As measured, USeO (P4/nmm, 113 K) is found to have a unit cell of a = 3.885 Å, c = 6.947 Å, 17.48 Å³ per atom.
BaTiO3 (P63/mmc, 6-layer polytype) was studied experimentally, and its unit cell equals a = 5.722 Å.